Tl₄GeSe₄
Band-gap energy: 1.6 eV

Ba₃GeS₅
Band-gap energy: 3.0 eV

GeS0.46Se0.54
Band-gap energy: 1.36 eV

CsGeB₃O₇
Band-gap energy: 5.76 eV

BaGeOS₂
Band-gap energy: 4.43 eV

Cs₂HgGe₃S₈
Band-gap energy: 3.27 eV